Al₁₀V is metallic, so its bandgap is 0 eV.

Consider Al₄SiC₄, which has a bandgap of approximately 2.5 eV.

Ti₃AlC₂ is a metal, with no bandgap.

What is the bandgap of VAl(TeO₄)₂? It is 2.9 eV.

AlLa is a metallic conductor, and has no bandgap.

Al0.44In0.56P has a bandgap of approximately 2.33 eV.

YbAlO₃ has a 5.0 eV bandgap.

The accepted value for the bandgap of AgAlTe₂ is approximately 2.27 eV.

NdAl₄Ge₂Au is a metal, with no bandgap.

What is the bandgap of PuAl₂? It has none, as it is a metal.